formula	value (measured) [1]
GaAs (F-43m, 298 K): Hydrostatic pressure derivative dc44/dP of the adiabatic elastic constant c44 at 25 °C (positive: stiffens under compression)	1.1
Al (Fm-3m): Volume size factor of Cu dissolved in fcc Al, (1/V)(dV/dx): the relative change in volume per atom per unit atomic fraction x of Cu, in the dilute solid solution; negative means that the lattice contracts	-0.378
Na (Im-3m, 298 K): Thermodynamic Grüneisen parameter (dimensionless, not the expansion coefficient) of bcc sodium at 298 K under a hydrostatic pressure of 20 kbar, down from 1.21 at zero pressure	0.96
FeAs (Pnma, powder, orthorhombic MnP-type, 300 K): B0' from third-order Birch-Murnaghan fit to measured volumes up to 25 GPa	5.7
MoTe2 (P21/m, 1T' monoclinic): B' from 4th order Birch-Murnaghan fit, 0 to 8.4 GPa	15
Ag (Fm-3m): Electrical resistance of silver compressed by a pressure of 2.93 GPa (volume ratio V/V0 = 0.97381; not biaxial strain), relative to that at zero pressure, R(P)/R(0); below 1 means compression lowers the resistance	0.91
EuCoGe3 (I4mm, powder, BaNiSn3-type tetragonal, 300 K): B0' at zero pressure, third-order Birch-Murnaghan	5.58
SiO2 (P42/mnm): Pressure derivative dK/dP of the isothermal bulk modulus of stishovite at zero pressure, from a third-order Birch-Murnaghan fit to room-temperature volumes up to about 60 GPa, with K0 refined to 309.9 GPa (positive means stiffening)	4.59
Co(NiS2)2 (Fd-3m, powder, 573 K): Ni-on-Co antisite content at 300 °C: refined Ni fraction of the octahedral (16d) site, ±0.006, with the tetrahedral site fixed at full Ni. It is 0.5 in ideal inverse-spinel CoNi2S4 and any excess is Ni in place of Co; it is 0.511 at 25 °C and rises gradually on heating above 200 °C	0.527
P (R-3m, 298 K): Internal coordinate u of the atom at (u,u,u) in A7 phosphorus under 6.05 GPa of hydrostatic pressure at 298 K (0.25 is the simple-cubic limit; it rises to 0.2351 at 9.72 GPa)	0.2342
Ti (P6/mmm, powder): Pressure derivative dB/dP of the bulk modulus of omega-Ti at room temperature (positive: stiffens under compression), ±0.5, from a third-order Birch-Murnaghan fit to volumes up to 16 GPa with B0 = 138 ± 10 GPa	3.8
MoN (P63mc, polycrystal): Pressure derivative dB_S/dP of the adiabatic bulk modulus of polycrystalline δ-MoN (B_S0 = 360.0 GPa), from sound velocities under pressure; positive means stiffening under compression; uncertainty 0.2	3.4
CeO2 (Fm-3m, powder, cubic fluorite): K0' from third-order Birch-Murnaghan fit	4.25
CdSe (F-43m, nanostructure): Lande g factor of the paramagnetic Ag2+ centre (spin taken as 1/2) formed when a nonmagnetic Ag+ dopant captures a photoexcited hole, in 4-monolayer CdSe nanoplatelets with Ag as 2.5% of the cations; the moment appears only under illumination	1.3
FePt (P4/mmm, powder): Pressure derivative K' = dK/dP of the bulk modulus of tetragonal FePt at zero pressure (positive: stiffens under compression), from a third-order Birch-Murnaghan fit (K0 = 264.1 GPa) up to about 55 GPa	5
SnSe (Pnma, powder, alpha-SnSe, GeS type, orthorhombic Pnma): B0' from Davis-Gordon EOS fit to measured P-V data, V0 fixed	8.04